Nb3S4 is a metal, with no band gap. LiNb0.11Ta0.89O3 possesses a band gap of approximately 4.01 eV. The band gap of Nb0.6Ru0.4 is 0 eV, as it is metallic. Nb0.78Ta0.22CuO3 is a semiconductor whose band gap is 1.97 eV. The band gap of Co2Nb is 0 eV, as it is metallic. For NbMo6S8, the band gap is zero. It takes 3.2 eV to lift an electron across the band gap of ScNb(PbO3)2. NbO2F's band gap is approximately 3.2 eV. Nb5Ge3 has no band gap: it is a metal. La3NbO7 exhibits a band gap of around 3.9 eV.